Table 9. Band gap of some solids
Material	$E_g$ (eV)
C18H14N2O2S2	2.46
Nb21S8	0
BaScCuS3	2.06
KMo6S8	0